ErCrO₃ has a band gap of approximately 3.28 eV. MgEr₂S₄'s band gap is 2.38 eV.